LuGG (Lu3Ga5O12)'s band gap is about 5.53 eV.

AgLu is a metallic conductor, and has no band gap.